Reported measurements

composition	value (lab-measured) [meV/atom]
Pt (Fm-3m, 1100 K): Enthalpy of mixing per atom of the disordered fcc alloy with 50% of the Pt atoms replaced by Rh, relative to pure Pt and Rh, at 1100 K; negative means mixing gives off heat	-28.4
Ni (Fm-3m, 1150 K): Enthalpy of mixing of the disordered fcc Ni0.5Au0.5 solid solution (50 at.% Au) from pure solid Ni and Au, per alloy atom, by calorimetry at 1150 K; positive means mixing absorbs heat	76